The forbidden gap is 2.11 eV for Cs3(Sb0.43Bi0.57)2Br9, 2.47 eV for CsPbBr2.1Cl0.9, 5.7 eV for Cs2LiYBr6, 2.78 eV for CsGaS3, 2.12 eV for CsZnGdTe3, 6.16 eV for Cs2NaY0.997Ce0.003Br6, 7.5 eV for Cs2LiYCl6, 1.82 eV for Cs2Sn0.5Ti0.5Br6, 2.45 eV for Cs2Cd3Te4 and 2.36 eV for Cs3Sb2Br9.